BaBrF's gap is around 8.3 eV.

Take the gap of RbPb2Cl2Br3 to be around 3.62 eV.

The gap of RbPb2Br5 is 3.51 eV.

C16H24Br2Cl2CuN2 has a 2.09 eV gap.

What is the gap of CrSBr? It is 1.5 eV.

With a gap of 2.0 eV, Pb7S2Br10 is a semiconductor.